Values from experiment

formula & method & electron affinity [eV] \\
\hline
RbCl (Fm-3m, film) & experiment & 0.5 \\
C (Fd-3m, (100) face) & experiment & 0.5 \\
NaCl (Fm-3m) & experiment & 0.8 \\
GaP (F-43m) & experiment & 3.8 \\